The bandgap of KF is about 10.8 eV.

K2Au2SnS4 is a semiconductor whose bandgap is 2.78 eV.

$E_g$(KSrPS4) = 3.92 eV.

K3Ta3B2O12 is a wide-gap material whose bandgap is about 4.0 eV.